Values from experiment

formula, source, optical gap [eV]
"Cu0.22Bi2Se3 (R-3m, doped, reflectance and ellipsometry, 295 K)", measured, 0.7
"PdSe2 (Pbca, few layer, 5 layers, puckered pentagonal layered, optical absorption, 300 K)", measured, 0.9
"ZnFe2O4 (Fd-3m, taking the transition as indirect, at an unstated temperature, from a Tauc plot of absorption, on a nanostructured film)", measured, 1.9
"Cd0.985Pb0.015O (Fm-3m, film, optical absorption)", measured, 2.5
"Cs2SnCl5.6Br0.4 (Fm-3m, diffuse reflectance)", measured, 3.9
"K2PtI6 (P4/mnc, powder)", measured, 1.4
"Cs2HgSe2 (Pbam, at an unstated temperature, by diffuse reflectance, on a powder)", measured, 3.0
"WSe2 (P63/mmc, monolayer, 1H monolayer, reflectance contrast, 10 K)", measured, 1.7
"Ge2Sb2Te5 (Fm-3m, optical absorption)", measured, 0.5
"CuCrO2 (R-3m, a direct gap, at an unstated temperature, from a Tauc plot, on a film)", measured, 3.1
"Ga1.98Si0.02O3 (C2/m, doped, monoclinic beta, HAXPES)", measured, 5.0
"Y0.99Bi0.01VO4 (I41/amd, inflection point of the photoluminescence excitation edge (Bi-V charge transfer), 295 K)", measured, 3.5
"WS1.54Se0.48 (P-6m2, 1 layer, A exciton absorption peak)", measured, 1.8
"KZn2BO3Cl2 (R32, UV absorption (cutoff) edge)", measured, 6.4
"Sr0.8La0.2Ti0.9Fe0.1O3 (Pm-3m, doped, perovskite, spectroscopic ellipsometry)", measured, 0.8
"Cd2NF (Fm-3m, UV-vis diffuse reflectance, 298 K)", measured, 2.5
"RbH (Fm-3m, at an unstated temperature, by optical transmission)", measured, 4.9
"Sn0.995Co0.005O2 (P42/mnm, nanostructure, diffuse reflectance, 295 K)", measured, 3.4
"V2H2O5 (C2/m, nanostructure, absorption onset from reflectance)", measured, 1.2
"C16H8I2N2O2 (P21/c, film, 20 nm, UV-vis absorption)", measured, 1.7
"Gd1.99Eu0.01SO2 (P-3m1, host exciton peak in room-temperature photoluminescence excitation)", measured, 4.7
"Mo0.1W0.9S2 (P63/mmc, 1 layer, reflectance contrast at room temperature)", measured, 1.9
"Cu3PSe4 (Pmn21, at room temperature, by diffuse reflectance, on a powder)", measured, 1.4
"ScNbO4 (P2/c, from a fit with excitons, not a Tauc plot, at room temperature, by diffuse reflectance, on a powder)", measured, 4.8
"KLaS2 (R-3m, at room temperature, from the photoluminescence excitation spectrum, on a lightly Eu-doped single crystal)", measured, 3.8
"Ca2MgSi2O7 (P-421m, roughly, between 10 K and room temperature, from the excitation spectra of Eu²⁺)", measured, 7.0
"TlSbS2 (P-1, at an unstated temperature, by optical absorption, on a film)", measured, 1.9
"Sr1.7La0.3FeSbO6 (C2/m, diffuse reflectance, 295 K)", measured, 2.2
"YBi2ClO4 (P4/mmm, from a Tauc plot that assumes an indirect gap, at an unstated temperature, by diffuse reflectance, on a powder)", measured, 2.5
"ThTeO (P4/nmm, at an unstated temperature, by optical absorption, on a single crystal)", measured, 1.4
"La0.54Y0.46H3 (Fm-3m, fit of optical transmission edge)", measured, 2.2
"Ag2S4SiZn (Pc, at an unstated temperature, by diffuse reflectance spectroscopy)", measured, 3.3